The band gap in holmium orthoniobate amounts to 4.93 eV.

Eg(dicalcium magnesium disilicate) = 7.0 eV.

Gadolinium ferrite (GdFeO3) is a semiconductor with a band gap of 2.21 eV.

How wide is the band gap in SmInO3? It's about 4.12 eV.

What is the band gap of Ba3Sc1.5In0.5O5Cu2S2? It is 2.8 eV.

The valence and conduction bands of BiCuOS0.5Se0.5 are separated by about 0.89 eV.